Ba1.8H2.6I's band gap is about 3.1 eV.

BGGSe is a semiconductor whose band gap is around 2.22 eV.

For Ba₈Si₄₆, the band gap is zero.

For BaSrInO₃F, the band gap is 4.08 eV.

For Ba1.9Eu0.1MgSi2O7, the band gap is about 6.89 eV.

Take the band gap of barium triselenide to be 1.6 eV.